Table 9. Bandgap of some solids
Material	Eg (eV)
Ba2InO3F	4.28
Zn2InGaO5	3.23
NaIn0.9Fe0.1O2	2.8
LiBa2InS4	3.05